The valence and conduction bands of Cu3NbS3.2Se0.8 are separated by approximately 2.43 eV.

The band gap of BaCdGeS₄ is approximately 2.58 eV.

The band gap in Na₂Ga₂SiS₆ amounts to 3.93 eV.

Cu2GeS0.6Se2.4 has a band gap of 1.07 eV.